Table 5. Forbidden gap of some solids
Material	Eg (eV)
CuAlSe2	2.67
K4Hf3Se14	2.02
Pb0.975Na0.025Se0.5S0.25Te0.25	0.28
EuSe	1.8
Zn0.51Mn0.49Ga2Se4	2.38
CaSe	3.85
Hf2Se3S	1.35
SrSe	3.81
Cu2.05Mn0.98Sn0.99Se4	1.21
SbSeI	1.7